HfS1.2Se0.8 is a semiconductor whose bandgap is around 1.66 eV.

The bandgap in PdSSe amounts to about 0.65 eV.